Another example is BaSe, with a band gap of 3.7 eV. It takes 2.0 eV to lift an electron across the band gap of Sr₂GeSe₄. The band gap is 1.57 eV in Ag₂BaGeSe₄, against 0.09 eV in Sb2Se1.5Te1.5. Li₂MnSnSe₄ has a band gap of around 2.03 eV. What is the band gap of Ag₆HgSiSe₆? It is approximately 1.0 eV.